Rb₂InP₂S₇
Band gap: 3.23 eV

Rb₂Hg₃Sn₂S₈
Band gap: 2.4 eV

RbBiS₂
Band gap: 1.36 eV

RbPbPSe₄
Band gap: 2.07 eV

Rb₂CuCl₂Br₂
Band gap: 1.88 eV

Rb₃Ta₂AsS₁₁
Band gap: 2.21 eV